For MgZn2, the band gap is zero. Mg2Ge0.8Si0.2 has a band gap of 0.71 eV.